Measured properties

Researchers measured Ca2SiO4 (Pnma, powder, at 589 nm, greatest principal value) and found that its refractive index is 1.654.
Researchers measured SiC (P63mc, 6-layer polytype, at 589.3 nm, in the basal plane) and found that its refractive index is 2.65.
When ZrS2O12H8 (Fddd, powder, at 589 nm, greatest principal value) is measured, the refractive index is 1.676.
When K2NaAlF6 (Fm-3m, at 589 nm) is measured, the refractive index is 1.376.
Researchers measured K3FeC6N6 (P21/c, powder, at 589 nm, greatest principal value) and found that its refractive index is 1.576.
Researchers measured N2H12CuCl4O2 (P42/mnm, powder, at 589 nm, along c) and found that its refractive index is 1.64.
Researchers measured Mg3SiO4F2 (Pnma, powder, at 589 nm, middle principal value) and found that its refractive index is 1.552.
Researchers measured CdO (Fm-3m, at 671 nm) and found that its refractive index is 2.49.
Researchers measured MnCl2 (R-3m, powder, at 589 nm, in the basal plane) and found that its refractive index is 1.708.
When NaHgCl3O2H4 (Pnma, powder, at 589 nm, greatest principal value) is measured, the refractive index is 1.68.
Researchers measured Al0.998Fe0.002HO2 (Cmcm, at 589 nm, middle principal value) and found that its refractive index is 1.657.
Researchers measured Mn3Al2Si3O12 (Ia-3d, at 589 nm) and found that its refractive index is 1.8.
Researchers measured Al0.507Ga0.493N (P63mc, film, at 1064 nm, in the basal plane) and found that its refractive index is 2.182.
When K2Mg2S3O12 (P213, powder, at 589 nm) is measured, the refractive index is 1.535.
When LiBaF3 (Pm-3m, powder, at 589 nm) is measured, the refractive index is 1.544.
When BaGa4Se7 (Pc, at 587.5 nm, greatest principal value, 298 K) is measured, the refractive index is 2.7237.
Researchers measured SiC (P63mc, 6-layer polytype, at 589.3 nm, along c) and found that its refractive index is 2.69.
Researchers measured CaSiO3 (C2/c, at 589 nm, least principal value) and found that its refractive index is 1.61.
When CsPbF3 (Pm-3m, powder, at 589 nm) is measured, the refractive index is 1.599.
Researchers measured UO2 (Fm-3m, film, at 800 nm) and found that its refractive index is 2.29.
When CaWO4 (I41/a, powder, at 589 nm, in the basal plane) is measured, the refractive index is 1.918.
Researchers measured Na2SO4 (Fddd, powder, at 589 nm, middle principal value) and found that its refractive index is 1.475.
When CsCdCl3 (P63/mmc, at 589 nm, along c) is measured, the refractive index is 1.75.
When LiIO3 (P63, at 1060 nm, along c) is measured, the refractive index is 1.719.
When ZnO (P63mc, film, at 500 nm, hexagonal (wurtzite)) is measured, the refractive index is 1.99.
When ZnTe (F-43m, at 2000 nm, 293 K) is measured, the refractive index is 2.719.
Researchers measured NH4MnF3 (Pm-3m, powder, at 589 nm) and found that its refractive index is 1.49.
Researchers measured CdGeP2 (I-42d, at 1150 nm, in the basal plane) and found that its refractive index is 3.3068.
When K2Mn2S3O12 (P213, at 589 nm) is measured, the refractive index is 1.572.
When SrI2H12O6 (P321, powder, at 589 nm, in the basal plane) is measured, the refractive index is 1.649.
When KF (Fm-3m, at 589 nm) is measured, the refractive index is 1.361.
Researchers measured Na6MgS4O16 (P21/c, at 589 nm, middle principal value) and found that its refractive index is 1.488.